Reported measurements

Q: What unit cell has been measured for MnCuO2 (P-1, powder, 2 K)?
A: a = 2.88 Å.